NaYbS₂ has a gap of about 2.7 eV. YbGa₅Co is a metal, with no gap. MgYb₂S₄ exhibits a gap of approximately 2.5 eV. YbAs is a metal (E_g = 0 eV). For NaYbSe₂, the gap is 1.9 eV. Take the gap of YbVO₄ to be about 3.79 eV. The gap of YbCu₂Ge₂ is 0 eV, as it is metallic. Lu0.5Yb0.5VO4 and NaYbO₂ have gaps of 3.66 and 4.5 eV, respectively. YbOs₄Sb₁₂ has a gap of 0 eV. It is a metal.